Experimental results

## Li1.846Cu1.154Sn (F-43m, 290 K)
Lab-measured results
unit cell: a = 6.295 Å

## LuFe2Si2 (I4/mmm, powder)
Lab-measured results
unit cell: a = 3.875 Å, c = 9.869 Å

## Cr0.1Fe1.9O3 (R-3c)
Lab-measured results
unit cell: a = 5.034 Å, c = 13.732 Å

## C14H14B2N2O12Pt (P-1, 173 K)
Lab-measured results
unit cell: 10.03 Å³ per atom

## C7H8HgI2N4 (P21/m, powder, monoclinic 1D coordination chain, 298 K)
Lab-measured results
unit cell: a = 9.119 Å, b = 9.429 Å, c = 8.41 Å

## C10H7NS (P-1, 100 K)
Lab-measured results
unit cell: 11.19 Å³ per atom

## MgAl4O7 (Fd-3m)
Lab-measured results
unit cell: a = 8.017 Å

## Cs7Fe4Te8 (C2/c)
Lab-measured results
unit cell: 40.75 Å³ per atom

## Cd3TeO6 (P21/c)
Lab-measured results
unit cell: a = 5.499 Å, b = 5.639 Å

## LiUF6 (R-3, powder, 295 K)
Lab-measured results
unit cell: a = 5.277 Å

## Cs2Hg6S7 (P42nm, 215 K)
Lab-measured results
unit cell: a = 14.063 Å, c = 4.189 Å, 27.62 Å³ per atom

## Nd(SiRh)2 (I4/mmm)
Lab-measured results
unit cell: a = 4.069 Å, c = 10.11 Å

## C6H11PO4N2 (C2221, 293 K)
Lab-measured results
unit cell: a = 6.114 Å, b = 7.693 Å, c = 19.824 Å, 9.71 Å³ per atom

## C4H9O6N3 (P1, 293 K)
Lab-measured results
unit cell: 9.49 Å³ per atom

## InSb (F-43m)
Lab-measured results
unit cell: a = 6.478 Å

## Sr2CoReO6 (I4/m)
Lab-measured results
unit cell: a = 5.563 Å, c = 7.952 Å, 12.30 Å³ per atom

## Ba2NdBiO6 (C2/m, powder)
Lab-measured results
unit cell: b = 6.137 Å

## KLiH6C6O7 (P-1, 300 K)
Lab-measured results
unit cell: 9.89 Å³ per atom

## HoCdCu4 (F-43m)
Lab-measured results
unit cell: a = 7.231 Å, 15.75 Å³ per atom

## Ti2Sn (P63/mmc)
Lab-measured results
unit cell: a = 4.653 Å, c = 5.7 Å, 17.81 Å³ per atom

## BaPtSi3 (I4mm, powder)
Lab-measured results
unit cell: a = 4.409 Å

## SrMnGe (P4/nmm)
Lab-measured results
unit cell: a = 4.398 Å, c = 7.518 Å, 24.24 Å³ per atom

## ZrCo2 (Fd-3m)
Lab-measured results
unit cell: a = 6.933 Å, 13.89 Å³ per atom

## LuH2ClO2 (P21/m, 140 K)
Lab-measured results
unit cell: 11.46 Å³ per atom